| Compound | Eg (eV) |
|---|---|
| Tl₂HgGeSe₄ | 1.28 |
| KHgAs | 0.14 |
| HgS | 2.0 |
| Cs₂Hg₆S₇ | 1.63 |
| RbHg | 0 |
| ZnHg₃S₂Cl₄ | 2.65 |